The conduction band of MgSiAs₂ lies 1.83 eV above its valence band. The conduction band of FeAsSe lies 0.6 eV above its valence band. RhAs₂ possesses a band gap of approximately 1.15 eV. Rb₇NbAs₄ is a semiconductor with a band gap of 1.8 eV. Eg(Rb₃Ta₂AsS₁₁) = 2.21 eV. AsI₃'s band gap is 2.08 eV. PtAs₂ and Tl₂Sn(AsS₃)₂ have band gaps of 0.5 and 1.68 eV, respectively. ZnSiAs₂ possesses a band gap of approximately 1.7 eV. In0.821Ga0.179As has a band gap of around 0.54 eV.